Table 6. Band gap of some solids
Material	$E_g$ (eV)
AgScO2	3.8
AgSbS2	1.72
Ag2Nb4O11	3.1
Ag2Te	0.06
Ag2ZrF2(SeO3)2	3.12
Ag2CO3	2.5
AgAl0.2Ga0.8O2	2.31
AgInSe2	1.23
ZnCu1.6Ag0.4SnSe4	0.95
AgTlTe2	0.6